The band-gap energy is 3.1 eV for Ba1.8H2.6I and 3.1 eV for Ba1.764H2.529I.